TaB2
Band gap: 0 eV

Pd3B
Band gap: 0 eV

BN (hexagonal)
Band gap: 5.96 eV

Re2B
Band gap: 0 eV

B2Ir3Th
Band gap: 0 eV

UB12
Band gap: 0 eV

HoB6
Band gap: 0 eV

RbZn2BO3Cl2
Band gap: 6.26 eV

SiB3
Band gap: 2.0 eV

KSr4B3O9
Band gap: 3.91 eV